Laboratory data

compound & method & value [1e-4 nm per at.% Zn] \\
\hline
Al (Fm-3m): Slope of the cubic lattice constant of fcc Al with Zn content at room temperature, from a linear fit to X-ray data starting at 0.40494 nm for pure Al (negative: Zn contracts the lattice) & experiment & -0.854 \\